Reported measurements

formula & method & value [at.% Si] \\
\hline
Al2Ru (Fddd, polycrystal): Approximate solubility limit of Si substituting for Al in RuAl2 near 1200 K, as Si's share of all atoms; further Si forms other phases & experiment & 5 \\